| Material | Gap (eV) |
|---|---|
| Sr₂CuO₃ | 1.5 |
| Na₂Ca₂(CO₃)₃ | 6.05 |
| LiNb0.94Ta0.06O3 | 3.87 |
| ZnTa₂O₆ | 4.36 |
| Na₂MoO₄ | 4.57 |
| Rb1.56Ni0.78Ti7.22O16 | 2.45 |
| Ca0.95Mn0.05MoO4 | 3.76 |
| LaHfO₂N | 3.35 |
| Sr₂GaO₃CuSe | 1.86 |
| ZrV₂O₇ | 2.05 |